Pr3IrO7 is a semiconductor. Its gap is approximately 0.5 eV.

Ir2Sc is a metal (Eg = 0 eV).

CuIr2S4 is a narrow-gap material. Its gap is 0.15 eV.

The gap of iridium diarsenide is 1.0 eV.